Some typical values of the band gap are 2.28 eV for LaS0.254Se0.746F, 2.53 eV for LaS0.813Se0.187F, 3.5 eV for CuAlS2 and 2.22 eV for Cu6PS5Cl.